Band-gap energy
- ZrIr2: 0 eV
- RbCuZrS3: 1.44 eV